W18O49 (P2/m, polycrystal) was studied experimentally, and its unit cell equals a = 18.329 Å, b = 3.784 Å, c = 14.037 Å.
As measured, W0.4Ru0.6B2 (P63/mmc) is found to have a unit cell of a = 2.903 Å, c = 7.467 Å.
C4H5O4Br (P212121, 296 K) was studied experimentally, and its unit cell equals a = 7.578 Å, b = 8.735 Å, c = 9.371 Å, 11.08 Å³ per atom.
CoS3N3O2 (P21/c) was studied experimentally, and its unit cell equals 18.75 Å³ per atom.
MnCo1.56Ge0.44 (P63/mmc, powder, hexagonal Laves, 2x2x1 superstructure of MgZn2 type) was studied experimentally, and its unit cell equals a = 9.556 Å.
AgAsF7 (Pnma) was studied experimentally, and its unit cell equals a = 7.575 Å, b = 6.97 Å, c = 9.792 Å, 14.36 Å³ per atom.
As measured, Hf2PbC (P63/mmc, powder) is found to have a unit cell of a = 3.358 Å.
As measured, Ti0.6Nb0.4S2 (P-3m1) is found to have a unit cell of a = 3.389 Å, c = 5.767 Å.
As measured, YCrB4 (Pbam, polycrystal) is found to have a unit cell of a = 5.94 Å, b = 11.48 Å, c = 3.463 Å.
C12H14FeN4O6 (P-1, 298 K) was studied experimentally, and its unit cell equals 9.95 Å³ per atom.
K2Sb2SO4F6 (P21/c) was studied experimentally, and its unit cell equals 16.34 Å³ per atom.
As measured, PH8C5SNO3 (P21/c, 200 K) is found to have a unit cell of 10.40 Å³ per atom.
As measured, V5O9 (P-1) is found to have a unit cell of 10.00 Å³ per atom.
As measured, SrPrCuSe3 (Pnma) is found to have a unit cell of a = 10.973 Å, b = 4.165 Å, c = 13.496 Å.
As measured, LaOFeAs (P4/nmm, powder, tetragonal ZrCuSiAs-type, 300 K) is found to have a unit cell of a = 4.032 Å, c = 8.736 Å.
BaPt2P3 (P21/c) was studied experimentally, and its unit cell equals a = 8.352 Å.
Gd2CoMnO6 (P21/c, powder, monoclinic double perovskite, P2_1/n setting, 300 K) was studied experimentally, and its unit cell equals a = 5.276 Å, b = 5.562 Å, c = 7.521 Å.
As measured, NaHoF4 (P-6) is found to have a unit cell of a = 5.984 Å, c = 3.541 Å.
As measured, Nb (Im-3m, bcc) is found to have a unit cell of a = 3.296 Å.
K2PtS2 (Immm) was studied experimentally, and its unit cell equals c = 9.37 Å.
LaTaO4 (Cmc21) was studied experimentally, and its unit cell equals a = 3.948 Å, b = 14.688 Å, c = 5.679 Å, 13.72 Å³ per atom.
SrMoO4 (I41/a, powder) was studied experimentally, and its unit cell equals a = 5.403 Å, c = 12.041 Å.
As measured, Rb2HgO2 (I4/mmm) is found to have a unit cell of a = 4.139 Å, c = 14.239 Å.
As measured, GdInRh (P-62m) is found to have a unit cell of a = 7.498 Å, c = 3.936 Å, 21.29 Å³ per atom.
TiCu (P4/mmm) was studied experimentally, and its unit cell equals a = 3.14 Å, c = 2.856 Å, 14.08 Å³ per atom.
Eu2Pt2Mg (Immm, powder) was studied experimentally, and its unit cell equals a = 4.402 Å, b = 5.809 Å, c = 9.135 Å.
CoH2CO3 (R-3, 295 K) was studied experimentally, and its unit cell equals a = 11.698 Å, c = 11.661 Å, 10.97 Å³ per atom.
Sc0.85Nb0.15Fe2 (P63/mmc, 300 K) was studied experimentally, and its unit cell equals a = 4.959 Å, c = 8.104 Å.
C14H18CdO12S2 (P-1, 295 K) was studied experimentally, and its unit cell equals 9.94 Å³ per atom.
MoNbTaWRu (Im-3m, disordered BCC (W type)) was studied experimentally, and its unit cell equals a = 3.199 Å.
As measured, Sr3Ge2P4 (P21/c) is found to have a unit cell of a = 7.459 Å, b = 18.142 Å, c = 7.259 Å.
As measured, KN3 (I4/mcm) is found to have a unit cell of a = 6.119 Å, c = 7.101 Å, 16.62 Å³ per atom.